The bandgap in HfS1.81Te0.19 amounts to around 0.88 eV. Ga4Pb4GeS12 exhibits a bandgap of 2.35 eV. Sm2Mn3Sb4S12 has a 1.5 eV bandgap. TlS2 is characterized by a bandgap of approximately 1.4 eV. ZrSiS is a metal (E_g = 0 eV). RuS2 possesses a bandgap of about 1.3 eV.